Energy gap
- Cu2.95SbSe4: 0.29 eV
- PdSSe: 0.65 eV
- Tl2SnHgSe4: 1.26 eV
- As2Se3: 2.1 eV